Some typical values of the band gap are 2.0 eV for La5Cu6.33O4S7 and 2.8 eV for LaOCuSe.